Going from Na2SrSnS4 to SrCdSiS4, the band gap rises from 3.12 eV to 3.61 eV. What is the band gap of SrNiSn3? It has none, as it is a metal. Sr2MgSi2O7 (Eg = 7.0 eV) is an insulator.